Going from Cu(NCS)2 to C30H38N2O2S2, the gap rises from 1.3 eV to 2.52 eV. For C (diamond), the gap is 5.47 eV. Ta4AlC3 has a gap of 0 eV. It is a metal.